Gap
- Fe1.4Ga0.6O3: 2.46 eV
- Zn₃Ga₂Te₆: 1.53 eV
- Cu0.68Ga0.64Ge0.35S2: 2.3 eV
- In0.7Ga0.3As: 0.58 eV